The band gap is 3.27 eV in Na2BaSnS4, against 2.09 eV in Ba3Sc0.5In1.5O5Cu2S2.